Consider Mn0.5Cd0.5S, which has a band gap of 2.24 eV.

The valence and conduction bands of Tl2Mn2O7 are separated by approximately 1.6 eV.

The band gap in Mg0.375Mn0.625GeN2 amounts to about 2.7 eV.

The band gap in BiMnVO5 amounts to around 1.8 eV.

The band gap in LuMnO3 amounts to 1.1 eV.

For Ti4MnBi2, the band gap is zero.